E_g(Tl2Au4S3) = 1.63 eV.

Ti0.96Cu0.04O2 is a wide-gap material with a band gap of 3.06 eV.

Another example is Ti0.995V0.005O2, with a band gap of 3.21 eV.

The valence and conduction bands of MgTiO3 are separated by 3.7 eV.

The band gap of Ti4O7 is approximately 0.25 eV.

For TiN, the band gap is zero.

What is the band gap of Y0.667Cu3Ti4O12? It is 1.8 eV.

Consider Li2Ti6O13, which has a band gap of about 3.52 eV.

Zr0.8Ti0.2S3 is a semiconductor with a band gap of 1.65 eV.

The accepted value for the band gap of Cs2Sn0.5Ti0.5Br6 is around 1.82 eV.